ZnTe (F-43m): Quadratic pressure coefficient (the P^2 term) of the direct band gap E0 of zinc-blende ZnTe at room temperature. Negative means the gap widens sublinearly under hydrostatic compression: -0.0028 eV/GPa^2 in the fit E0 = 2.27 eV + 0.104 P - 0.0028 P^2 (P in GPa) up to the transition at 9.4 GPa | measured | value -28 10^-4 eV/GPa^2